Table 6. Band gap of some solids
Material	$E_g$ (eV)
Cr3Os	0
CuGe2P3	0.9
LaMnPO	1.0
Na3In2P3	1.27
ZnSnP14	1.6
EuFe2P2	0
K2BaP2S6	4.1
RhP2	1.0
GaAs0.4P0.6	2.1
Ga0.2In0.8P	1.54